Table 7. Forbidden gap of some solids
Material	Eg (eV)
K₂Zn₃Se₄	3.0
K₂EuGeSe₅	1.84
K₂TiCu₂S₄	2.04
K0.3MoO3	0.15